| Crystal | Eg (eV) |
|---|---|
| Bi2Te1.5S1.5 | 0.2 |
| holmium(III) sulfide | 2.58 |
| NaLiZnS2 | 3.41 |
| AgLa3GeS7 | 2.5 |
| KEuGeS4 | 1.71 |
| AsSBr | 2.5 |